The band-gap energy is 0.16 eV for PbBi0.4Sb1.6Te4, 0.93 eV for Cu0.2Ag0.8InTe2, 1.72 eV for Cd0.9Be0.1Te and 2.63 eV for Hg₃Te₂Cl₂.